LiC12 has no band gap: it is a metal.

Nb2AsC has a band gap of 0 eV. It is a metal.

Vanadium aluminum carbide (V2AlC) is a metal ($E_g$ = 0 eV).

Lutetium sesquicarbide (Lu2C3) is a metallic conductor, and has no band gap.

C7H8N2O2 exhibits a band gap of about 2.49 eV.

For lutetium dicarbide, the band gap is zero.

What is the band gap of C16H24Br2Cl2CuN2? It is 2.09 eV.

LuNiBC is a metal ($E_g$ = 0 eV).

Chromium gallium carbide is a metal ($E_g$ = 0 eV).

For Zr2SC, the band gap is zero.